The band gap of barium monoselenide (BaSe) is about 3.7 eV. YBa2Cu3O6 possesses a band gap of approximately 1.7 eV. BaMg3SiN4 is a wide-gap material. Its band gap is approximately 4.0 eV. Barium titanium selenide (BaTiSe3) is a narrow-gap material whose band gap is 0.2 eV. Ba3In2Ag2Se2O5 is characterized by a band gap of about 1.44 eV. Ba3Ge2O4Te3 exhibits a band gap of 2.08 eV.